Laboratory data

[measured] Cs4Cu3F10 (P-1): unit cell = 18.43 Å³ per atom
[measured] KGa3 (I-4m2): unit cell = a = 6.278 Å, c = 14.799 Å